Ba2CoReO6 (Fm-3m) by measurement -> unit cell a = 8.078 Å
EuPd3S4 (Pm-3n, powder, cubic NaPt3O4 type, 300 K) by measurement -> unit cell a = 6.679 Å
TiPd2Sn (I4/mmm, polycrystal) by measurement -> unit cell a = 4.588 Å, c = 6.045 Å
CuH12Au2C4N8 (Pnma, 100 K) by measurement -> unit cell a = 11.267 Å, b = 7.248 Å, c = 15.249 Å, 11.53 Å³ per atom
Ce0.9Zr0.1O2 (Fm-3m) by measurement -> unit cell a = 5.399 Å
K2PtCl6 (Fm-3m, 295 K) by measurement -> unit cell a = 9.754 Å, 25.78 Å³ per atom
GdPS (Pnma) by measurement -> unit cell a = 5.408 Å, b = 5.362 Å, c = 16.742 Å, 20.23 Å³ per atom
Zr0.8349Sc0.1651O1.9174 (P42/nmc, nanostructure) by measurement -> unit cell c = 5.09 Å
NdSeF (P4/nmm, powder) by measurement -> unit cell c = 7.12 Å
Sr3TiFeO6.76 (I4/mmm) by measurement -> unit cell a = 3.89 Å, c = 20.279 Å
Mg3BeAl8O16 (P63mc) by measurement -> unit cell a = 5.687 Å, c = 18.337 Å, 9.17 Å³ per atom
Fe1.02Ni1.98P (I-4, 295 K) by measurement -> unit cell a = 9.001 Å, c = 4.443 Å
LiCo0.85Ni0.15O2 (R-3m, layered rhombohedral R-3m, hexagonal setting, 300 K) by measurement -> unit cell a = 2.82 Å, c = 14.065 Å
AlH3O3 (P21/c) by measurement -> unit cell 7.64 Å³ per atom
Sn0.5Pb0.5Bi4Te7 (P-3m1) by measurement -> unit cell a = 4.411 Å, c = 23.938 Å
HfAl2Zn (Pm-3m) by measurement -> unit cell a = 4.045 Å
KCdCu7Se2Cl9O8 (P63/mmc) by measurement -> unit cell a = 8.78 Å, c = 15.521 Å, 18.51 Å³ per atom
Al9Rh2 (P21/c) by measurement -> unit cell 16.11 Å³ per atom
RbInBP2HO9 (P-1, 295 K) by measurement -> unit cell a = 5.316 Å, b = 8.321 Å, c = 8.484 Å
Na3TeF (Pm-3m, powder) by measurement -> unit cell a = 4.703 Å
K2Te3 (Pnma) by measurement -> unit cell a = 15.952 Å, b = 10.343 Å, c = 4.645 Å, 38.32 Å³ per atom
LiGaSe2 (I-42d, powder) by measurement -> unit cell a = 5.861 Å, c = 10.728 Å
HoGe2Pt (Immm) by measurement -> unit cell a = 4.321 Å, b = 8.731 Å, c = 16.344 Å, 19.27 Å³ per atom
CH6F5N5O2S (P21/c, 293 K) by measurement -> unit cell a = 5.367 Å, b = 12.615 Å
As2Te3 (C2/m, powder) by measurement -> unit cell a = 14.337 Å, b = 4.015 Å, c = 9.887 Å
C11H7ClFN3O (P-1, 180 K) by measurement -> unit cell 10.89 Å³ per atom
Ca3Zn2Cu2P4 (P-3m1) by measurement -> unit cell a = 4.034 Å, c = 14.604 Å, 18.71 Å³ per atom
Tb2Ge2O7 (P41212) by measurement -> unit cell c = 12.463 Å
NbAs (I41md, powder, tetragonal, 300 K) by measurement -> unit cell a = 3.454 Å, c = 11.684 Å
C3H6O3N2 (P21/c, 200 K) by measurement -> unit cell 9.80 Å³ per atom
UIr3 (Pm-3m) by measurement -> unit cell a = 4.023 Å, 16.28 Å³ per atom
B2Mo (P6/mmm) by measurement -> unit cell a = 3.005 Å, c = 3.173 Å, 8.27 Å³ per atom